CoC12O10N10H12S2 (P-1, 293 K) was studied experimentally, and its unit cell equals 11.17 Å³ per atom.
ZrRh3 (Pm-3m) was studied experimentally, and its unit cell equals a = 3.887 Å, 14.68 Å³ per atom.
B2Pb4SO10 (P21/c, 294 K) was studied experimentally, and its unit cell equals 14.55 Å³ per atom.
As measured, GdPt2In (P63/mmc) is found to have a unit cell of a = 4.551 Å, c = 8.993 Å.
As measured, TcCl3 (C2/m, 100 K) is found to have a unit cell of 21.35 Å³ per atom.
Co1.52MnGa1.48 (F-43m) was studied experimentally, and its unit cell equals a = 5.82 Å.
Na2CaVP2O9 (Pnma) was studied experimentally, and its unit cell equals a = 10.523 Å, b = 6.558 Å, c = 10.054 Å, 11.56 Å³ per atom.
As measured, TlMoF6 (R-3, powder) is found to have a unit cell of a = 7.631 Å.
Ca0.9Er0.1F2.1 (Fm-3m, nanostructure) was studied experimentally, and its unit cell equals a = 5.47 Å.
Bi2Te2Se (R-3m, powder, tetradymite-type, ordered Te/Se layers, hexagonal setting, 300 K) was studied experimentally, and its unit cell equals a = 4.307 Å, c = 30.051 Å.
As measured, Nb2AsC (P63/mmc, powder) is found to have a unit cell of c = 11.904 Å.
As measured, TlBr2 (Pnna) is found to have a unit cell of a = 8.02 Å, b = 10.35 Å, c = 10.45 Å, 36.14 Å³ per atom.
In0.88997Pb0.11003 (I4/mmm, 78 K) was studied experimentally, and its unit cell equals c = 5.013 Å.
Hg5Au6 (P63/mcm) was studied experimentally, and its unit cell equals a = 6.994 Å, c = 10.148 Å, 19.54 Å³ per atom.
BaSO4 (Pnma) was studied experimentally, and its unit cell equals a = 8.884 Å, b = 5.456 Å, c = 7.157 Å, 14.45 Å³ per atom.
Ba2H3Br (P-3m1) was studied experimentally, and its unit cell equals a = 4.449 Å.
As measured, Li2NiW2O8 (P-1, powder, triclinic, 300 K) is found to have a unit cell of a = 4.904 Å, b = 5.597 Å, c = 5.836 Å.
Bi0.85Ca0.15VO3.925 (I41/a) was studied experimentally, and its unit cell equals a = 5.131 Å, c = 11.711 Å.
As measured, Nd2Te3MoO12 (Pnma, 293 K) is found to have a unit cell of a = 17.701 Å, b = 11.359 Å, c = 5.323 Å, 14.87 Å³ per atom.
As measured, K2LiAlF6 (Fm-3m) is found to have a unit cell of a = 7.842 Å, 12.06 Å³ per atom.
As measured, Hf2Si (I4/mcm, polycrystal) is found to have a unit cell of a = 6.553 Å, c = 5.186 Å.
UH14C3S2N2O11 (P-1, 150 K) was studied experimentally, and its unit cell equals 9.16 Å³ per atom.
NaGaSi2O6 (C2/c) was studied experimentally, and its unit cell equals 10.44 Å³ per atom.
As measured, Nb0.5Mo0.5B2 (P6/mmm, AlB2-type hexagonal) is found to have a unit cell of a = 3.081 Å.